Values from experiment

U3Si (Pm-3m): Temperature above which body-centred tetragonal U3Si (I4/mcm, the room-temperature form) transforms on heating to the ordered cubic Cu3Au-type form (Pm-3m); the tetragonal form is the stable one below it (uncertainty ±5 °C) by measurement -> value 756 degC
BaTiO3 (Pm-3m): Ferroelectric Curie temperature (tetragonal to cubic transition, approximate) of BaTiO3 with a nominal 1.0 mol% Nb on the Ti site, lowered from about 125 degC in pure BaTiO3 by measurement -> value 87 degC